Table 1. Band gap of some solids
Material	$E_g$ (eV)
Cu2GeS1.2Se1.8	1.26
Ca₂Ge₇O₁₆	5.5
Ti₅Ge₃	0
Li₂Ga₂GeS₆	3.51